Measured properties

| formula | value [k_B/atom], lab-measured |
|---|---|
| Au (Fm-3m, 800 K): Total entropy of mixing of the disordered fcc Au-Ag solid solution at 50 at.% Ag and 800 K, per atom, relative to pure Au and Ag (positive means the alloy has more entropy; ideal random mixing would give 0.69 k_B/atom) | 0.52 |